Experimental results

| formula | value [10^13 rad/s], experimental |
|---|---|
| NaBr (Fm-3m): Angular frequency of the local breathing vibration coupled to the ground state of the F centre (a neutral Br vacancy holding one electron) in NaBr | 2.6 |